Rb₂LiVO₄
Band gap: 3.8 eV

Li₂PtO₃
Band gap: 2.3 eV

Li₂RuO₃
Band gap: 0.11 eV

LiAlSe₂
Band gap: 3.6 eV

LiSrAlF₆
Band gap: 10.4 eV

Li₂BaGeSe₄
Band gap: 2.4 eV